Experimental results

| formula | unit cell, experimental |
|---|---|
| CsGdS2 (P63/mmc) | c = 16.022 Å |